Magnesium antimonide (Mg3Sb2) possesses a bandgap of around 0.82 eV. Going from magnesium germanide to magnesium tantalate, the bandgap rises from 0.54 eV to 4.28 eV. Mg0.457Mn0.543SiN2 has a 3.6 eV bandgap. It takes 8.2 eV to lift an electron across the bandgap of magnesium bromide. MgYb2S4 exhibits a bandgap of approximately 2.5 eV.